Band gap
- Cu3TaS4: 2.75 eV
- CsCuPSe3: 2.44 eV